Values from experiment

Na3Co2SbO6 (C2/m, powder, for Co, 1.5 K) | lab-measured | ordered moment 1.79 μB
UPdAs2 (P4/nmm, for U, 8.7 K) | lab-measured | ordered moment 1.69 μB
FeWO4 (P2/c, powder, for Fe, 30 K) | lab-measured | ordered moment 4.75 μB
CeAl (Cmcm, by neutron scattering, on a polycrystal, for Ce) | lab-measured | ordered moment 1.72 μB
MnSbPt (F-43m, the spin part alone, by x-ray magnetic circular dichroism, for Mn) | lab-measured | ordered moment 4.02 μB
Ca3Mn1.9Ru0.1O7 (Cmc21, for Mn, 10 K) | lab-measured | ordered moment 2.38 μB
Ba2Cr3As2O2 (I4/mmm, powder, for Cr) | lab-measured | ordered moment 2.298 μB
Co (Fm-3m, film, 21.6 nm, cubic close-packed (fcc), nanocrystalline, for Co, 300 K) | lab-measured | ordered moment 1.8 μB
Nd3Fe3Sb7 (P63/m, powder, for Nd, 7 K) | lab-measured | ordered moment 2.1 μB
YbMn2SbBi (P-3m1, for Mn, 2 K) | lab-measured | ordered moment 3.5 μB
CaMnGe (P4/nmm, powder, for Mn) | lab-measured | ordered moment 3.34 μB
PdSb2Tb (P4/nmm, the amplitude of a sine-wave modulated moment, at 1.4 K, by neutron diffraction, on a powder, for Tb) | lab-measured | ordered moment 8.61 μB
BaFe2As2 (I4/mmm, in the orthorhombic phase that forms on cooling, at 5 K, by neutron diffraction, on a powder, for Fe) | lab-measured | ordered moment 0.87 μB
Tb(NiGe)2 (I4/mmm, for Tb) | lab-measured | ordered moment 9 μB
YbRu2Ge2 (I4/mmm, give or take 0.3, the maximum of a sine-wave modulation, at 1.9 K, by neutron diffraction, on a polycrystal, for Yb) | lab-measured | ordered moment 2.9 μB
Nd2Ru2O7 (Fd-3m, powder, cubic pyrochlore, for Nd, 0.4 K) | lab-measured | ordered moment 1.54 μB
CeCu2Ge2 (I4/mmm, tetragonal, for Ce, 1.5 K) | lab-measured | ordered moment 1.04 μB
Li2VSiO5 (P4/nmm, powder, for V, 1.44 K) | lab-measured | ordered moment 0.63 μB
NiF2 (P42/mnm, powder, rutile, for Ni) | lab-measured | ordered moment 1.99 μB
Co2.16Sc0.84SbO6 (R3, for Co, 1.7 K) | lab-measured | ordered moment 2.94 μB
CeAu2Ge2 (I4/mmm, at 1.5 K, by neutron diffraction, on a polycrystal, for Ce) | lab-measured | ordered moment 1.88 μB
HoRh4B4 (P42/nmc, extrapolated to 0 K, by neutron diffraction, for Ho) | lab-measured | ordered moment 8.7 μB
EuFe2As2 (I4/mmm, in the orthorhombic phase that it takes on cooling, for Eu) | lab-measured | ordered moment 6.8 μB
NdFeAsO (Cmme, powder, orthorhombic 1111-type (ZrCuSiAs-derived), for Nd, 1.65 K) | lab-measured | ordered moment 0.9 μB